KB₃P₂S₁₀ ($E_g$ = 3.49 eV) is a wide-gap material. The accepted value for the band gap of K₂TiCu₂S₄ is about 2.04 eV. Potassium bismuthate has a band gap of approximately 2.04 eV. Potassium hexaiodoplatinate is a semiconductor whose band gap is about 1.36 eV. KTiNbO₅ has a wider band gap (3.6 eV) than potassium hexabromotellurate(IV) (2.17 eV).